IrSiZr is a metallic conductor, and has no band gap. Zr4Pd2O has a band gap of 0 eV. It is a metal.